What is the band gap of Ag2SnSe3? It is approximately 0.81 eV.

Ag is a metal, with no band gap.

With a band gap of approximately 1.55 eV, Ag2In2GeSe6 is a semiconductor.

Another example is Ag2SO4, with a band gap of 3.86 eV.

AgBi has no band gap: it is a metal.

What is the band gap of AgGa0.5In0.5Se2? It is about 1.4 eV.